Forbidden gap
- gallium telluride: 1.66 eV
- magnesium telluride (MgTe): 3.5 eV
- Cd0.245Hg0.755Te: 0.14 eV
- RbCuTeS3: 1.95 eV
- CuIn5Te8: 0.94 eV
- tellurium(IV) oxide (TeO2): 3.8 eV